Experimental results

| compound | unit cell, experimental |
|---|---|
| Ba2As2Se5 (P21, 293 K) | 29.21 Å³ per atom |